Experimental results

formula	migration barrier (lab-measured) [eV]
Li4Pt3Si (R32, for exchange between the two lithium sites, above 300 K, by ⁷Li nuclear magnetic resonance, for Li)	0.518
BaF2 (Fm-3m, for motion of a fluorine vacancy, from ionic conductivity, for F)	0.59
LiMn2O4 (Fd-3m, the activation energy of tracer diffusion, below 600 °C, by neutron radiography, for Li)	0.52
LiF (Fm-3m, for the motion of a lithium vacancy, from the ionic conductivity, on single crystals, for Li)	0.72